Laboratory data

formula	band gap (experimental) [eV]
AlN (P63mc, film, wurtzite, cathodoluminescence, 10 K)	6.1
TiS3 (P21/m, film, monoclinic, earlier measurement on films)	1.1
Dy4Ti(SeO)4 (C2/m, polycrystal, transport gap: twice the Arrhenius activation energy of conductivity below 300 K)	0.3
Na0.75Cu0.25In5S8 (Fd-3m, optical gap)	1.9
CuInS2 (P63mc)	1.5
Bi2MoO6 (Pca21, powder, orthorhombic Aurivillius, UV-vis diffuse reflectance)	2.6
Li3GaP2 (Cmce, powder, UV-Vis reflectance)	2.2
In0.8Ga1.2HgSe4 (I-4, experimental column of Table 2)	1.9
Zn0.99Cu0.01O (P63mc, nanostructure, UV-vis absorption)	3.3
LiTaO3 (R3c, UV absorption edge)	4.7
CrSe2 (P63/mmc, monolayer, 1H (trigonal prismatic) monolayer, scanning tunneling spectroscopy)	0.8
LiF (Fm-3m)	14.2
NaBiO3 (R-3)	2.6
InGa(CuTe2)2 (I-42d, optical absorption)	1.3
Te (P3221, absorption edge fitted with exciton theory, 10 K)	0.3
Ba2GdInSe5 (Cmc21, diffuse reflectance)	2.2
Sb2Se3 (Pnma, film, optical transmission)	1.1
CaZn2N2 (P-3m1, ceramic, trigonal, isostructural to CaMg2N2, photoluminescence, 300 K)	1.9
Zn0.939Y0.061O (P63mc, film, optical absorption edge)	3.2
Mg3CdTe4 (F-43m)	2.8
Fe2O3 (Ia-3, film, 20 nm, optical absorption)	1.8
Pb2BO3Br (P321, UV absorption edge)	3.3
Ni0.85Fe0.15O (Fm-3m, film, optical transmission)	3.6
Mg2.45Na0.01Zn0.5Sb2 (P-3m1, FTIR optical absorption edge, 295 K)	0.4
TaNO (P21/c, powder, diffuse reflectance)	2.4
Al0.22Ga1.78O3 (C2/m, monoclinic beta, XPS energy loss onset)	5.0
FeSb2 (Pnnm, orthorhombic Pnnm, temperature-dependent optical conductivity, along b)	0.019
Nd2Hf2O7 (Fd-3m, ultraviolet absorption)	5.0
TlCuSe (P4/nmm, polycrystal, Arrhenius fit of Hall carrier density)	0.6